Another example is Cu3NbS3.4Se0.6, with a gap of 2.44 eV. NbPbS3 is a metal, with no gap. Consider ScNb(PbO3)2, which has a gap of 3.2 eV. For NbGe2, the gap is zero. For Nb3Cl8, the gap is 1.12 eV. For LiNbO3, $E_g$ = 4.0 eV. $E_g$(CaNbO2N) = 2.0 eV. Nb5Se4 is metallic, so its gap is 0 eV. For NbReSi, the gap is zero. Nb is metallic, so its gap is 0 eV.